| Material | Band gap (eV) |
|---|---|
| Ca5In2Sb6 | 0.64 |
| NaSbTe2 | 0.47 |
| BaMn2Sb2 | 0.41 |
| NaSb | 0.82 |
| OsSbS | 1.2 |
| Ba2GdSbO6 | 4.46 |
| Ba4SiSb2Se11 | 1.43 |
| Li3Sb (hexagonal) | 1.0 |
| ZnSb | 0.56 |
| SbF3 | 4.3 |